Ni3S2
Band gap: 0 eV

Bi2Te1.584S1.416
Band gap: 0.2 eV

Fe2GeS4
Band gap: 1.36 eV

PbS
Band gap: 0.41 eV

LiInS2
Band gap: 3.57 eV

CdAlInS4
Band gap: 3.2 eV